{"formula": "ZnCl2 (Pna21, powder): Approximate temperature at which Pna21 (δ) ZnCl2 converts to I-42d (α) on cooling at 5 K/min with residual water vapour present. The change is induced by water and is not an equilibrium transition of the dry crystal, which stays Pna21 down to room temperature", "source": "measured", "value [degC]": 100}
{"formula": "TaRu (P4/mmm, polycrystal): Cubic (B2) to tetragonal martensitic transition temperature with all the Ta of TaRu replaced by Nb (x = 1, equiatomic NbRu), down from about 1120 degC measured for TaRu (x = 0) in the same work; end members only", "source": "measured", "value [degC]": 885}
{"formula": "ZnSe (F-43m): Temperature of the solid-solid transition between wurtzite ZnSe (stable above) and zinc blende ZnSe (stable below), passed when a melt-grown crystal cools", "source": "measured", "value [degC]": 1425}
{"formula": "ZnGeP2 (I-42d): Approximate order-disorder transition temperature of ZnGeP2, between Zn/Ge-ordered chalcopyrite (below) and cation-disordered zinc blende (above)", "source": "measured", "value [degC]": 950}